Measured properties

- TiO2 (Pbca): Enthalpy of brookite (Pbca) above rutile, H(brookite) minus H(rutile) per mole of TiO2, by scanning calorimetry, uncertainty 0.42; positive means heat is released when brookite changes to rutile: value (lab-measured) 0.84 kJ/mol
- AlNi3 (Pm-3m, polycrystal, 1560 K): Partial molar enthalpy of mixing of Al in Al-rich γ'-(Ni,Pt)3Al with 25.2 at.% Pt replacing Ni (26.7 at.% Al) at 1560 K, per mole of Al, relative to pure liquid Al; negative is exothermic: value (lab-measured) -157.9 kJ/mol
- Cu2O (Pn-3m): Enthalpy to form one mole of neutral copper vacancies in Cu2O by taking up oxygen from O2 gas, at 900-1000 C and 0.005-0.1 atm O2 (approximate; positive means endothermic): value (lab-measured) 60 kJ/mol
- Ag (Fm-3m, film): Enthalpy of mixing of the metastable fcc Ag-Ni solid solution with 9.6 at.% Ni, per mole of alloy atoms, relative to separate Ag and Ni (positive means mixing costs energy): value (lab-measured) 4.6 kJ/mol
- SrTiO3 (Pm-3m): Interaction parameter λ of the enthalpy of mixing of CaTiO3 with SrTiO3 in (CaxSr1-x)TiO3 solid solutions, ±2.0 kJ/mol; positive means that mixing is endothermic: value (lab-measured) 25.3 kJ/mol
- Gd2O3 (C2/m): Enthalpy of the transition of Gd2O3 from monoclinic B-type (C2/m) to hexagonal A-type (P-3m1), H(A) minus H(B) per mole of Gd2O3, at the transition near 2436 K and ambient pressure; positive means the hexagonal phase lies higher: value (lab-measured) 6.28 kJ/mol
- CaTiO3 (I4/mcm): Interaction parameter λ of the enthalpy of mixing of CaTiO3 with SrTiO3, per mole of (Ca,Sr)TiO3, ΔHmix = λx(1−x); positive means endothermic mixing; ±2.0 kJ/mol. One value for the whole solid solution, not for its I4/mcm range alone: value (lab-measured) 25.3 kJ/mol